What is the gap of TiGa3? It has none, as it is a metal.

Cu0.11Li0.89GaO2 has a 3.0 eV gap.

Consider RuGa2, which has a gap of 0.42 eV.

The gap of Co2MnGa is 0 eV, as it is metallic.

GaFeO3 is a semiconductor. Its gap is 2.7 eV.

UNi2Ga is a metal ($E_g$ = 0 eV).

What is the gap of Ga4Fe3? It has none, as it is a metal.

GaF3's gap is 9.8 eV.

Consider TlGaSe2, which has a gap of 1.93 eV.

For SrGa2O4, the gap is 4.7 eV.